| Compound | Eg (eV) |
|---|---|
| TeO2 | 3.8 |
| Rh2O3 (I) | 1.4 |
| Ti4O7 | 0.25 |
| TiOF2 | 2.97 |
| BiOBr | 2.75 |
| PbCO3 | 4.4 |
| Pb2Se2O7 | 3.49 |
| NdCrO3 | 3.1 |
| CaFeOS | 1.43 |
| BaAl2B2O7 | 6.19 |